Table 5. Band gap of some solids
Material	Eg (eV)
Zn₂In₂O₅	2.9
Ca₅(PO₄)₂(SiO₄)	5.16
Ag₅Pb₂O₆	0
Gd₃Sc₂Ga₃O₁₂	6.4
Sr₂InSbO₆	4.2
Pb2.2Sn0.8O4	2.5
BaZrO₃	5.3
ZnCaOS	3.7
BaFe₂(PO₄)₂	1.5
Ti₄Co₂O	0